Measured properties

| formula | resistivity [μΩ cm], experimental |
|---|---|
| Dy(FeGe)2 (I4/mmm, in the basal plane, 295 K) | 190 |
| NiGe (Pnma, film, 73 nm, 295 K) | 15 |
| FeAs (Pnma, polycrystal, 300 K) | 1540 |
| V2AlC (P63/mmc, polycrystal, 295 K) | 80 |